Table 3. Band gap of some solids
Material	Eg (eV)
MgTi2O5	3.6
Mg3Sb2	0.82
CaMg1.42Zn0.58N2	2.8
MgCu2	0
HgMg2	0
Mg0.375Mn0.625GeN2	2.7
MgAgSb	0.16
MgZn5	0
MgTiO3	3.7
MgTa2O6	4.28